| Material | $E_g$ (eV) |
|---|---|
| Ba₃Zn₆(TeO₆)(Si₂O₇)₂ | 4.4 |
| rubidium lanthanum tantalate (RbLaTa₂O₇) | 3.88 |
| Ag₂Ta₄O₁₁ | 3.9 |
| silver oxide | 1.2 |
| BaGeOS₂ | 4.43 |
| bismuthyl iodide | 1.79 |
| cadmium tellurite | 3.9 |
| lead germanate (Pb₅Ge₃O₁₁) | 3.2 |
| Sr₂GaO₃CuS | 2.43 |
| C12A7 (Ca₁₂Al₁₄O₃₃) | 7.0 |